Some typical values of the band gap are 0 eV for BMo2 and 0 eV for Tb2Mo3Si4.